Band gap
- C₂CoTh: 0 eV
- LaNiC₂: 0 eV
- ScC: 0 eV
- Rb₂PdC₂: 2.77 eV
- V₆C₅: 0 eV
- Gd₂CCl₂: 0.39 eV
- C₆Li: 0 eV
- EuC₄O₄: 2.64 eV
- BC₂N: 2.0 eV
- GdRh₃C: 0 eV